Experimental results

- Ho4O4Se3 (Cmcm, powder, diffuse reflectance): band gap (measured) 1.3 eV
- BaGa4Se7 (Pc): band gap (measured) 2.7 eV
- PrCrO3 (Pnma, powder, diffuse reflectance): band gap (measured) 3.2 eV
- ZnCu2Sn0.6Ge0.4Se4 (I-4, film): band gap (measured) 1.1 eV